How wide is the band gap in Rb2TiCu2S4? It's 2.19 eV. Cu1.1Al0.9Se1.9 (E_g = 2.61 eV) is a semiconductor. For Cu2PbSiS4, the band gap is around 1.69 eV. The band gap in CuRhO2 amounts to approximately 1.9 eV. Cu2.05Mn0.98Sn0.99Se4 possesses a band gap of 1.21 eV. Cu3Pt has no band gap: it is a metal.